How wide is the bandgap in CsSn₂Br₅? It's about 3.3 eV.

CsIn0.33W1.67O6 has a 3.5 eV bandgap.

Cesium magnesium chloride is known to have a bandgap of around 8.5 eV.

Take the bandgap of cesium hexaiodoplatinate(IV) to be 1.3 eV.